Experimental results

- Fe3Ge (Fm-3m): Ferromagnetic moment per metal atom (mean over Fe and Ni) of bcc-based cubic (Fe1-xNix)3Ge with 15% of the Fe replaced by Ni (x = 0.15); it falls with more Ni, to 1.2 muB at x = 0.5: value (lab-measured) 1.6 muB per metal atom